The forbidden gap is 2.02 eV for Ni0.5Zn0.5Fe2O4, 3.2 eV for Ba2NiWO6, 0 eV for Yb2Ni12As7, 0 eV for TiNi2Sn, 0 eV for YNi5, 0.33 eV for Ca2NiOsO6, 0 eV for Pt0.5Ni0.5, 0 eV for NiTi, 2.45 eV for Rb1.56Ni0.78Ti7.22O16 and 2.97 eV for NiWO4.